Reported measurements

## CuGeO3 (Pmma): Spin-Peierls ordering temperature (dimerization of the Cu chains) of CuGeO3 with 2% of the Cu replaced by Mg
Experimental results
value: 11 K

## MnSnPt (F-43m): Ferromagnetic Curie temperature of MnPt0.5Ir0.5Sn, with half of the Pt replaced by Ir (down from 326 K in undoped MnPtSn)
Experimental results
value: 226 K

## MnGaPt (P63/mmc, powder): Curie temperature: paramagnet to collinear ferromagnet (Mn moments along c) on cooling
Experimental results
value: 236 K

## AlNi (Pm-3m, polycrystal): Néel temperature (conical antiferromagnetic order) of B2 NiAl with half of the Al replaced by Mn (Ni2MnAl)
Experimental results
value: 313 K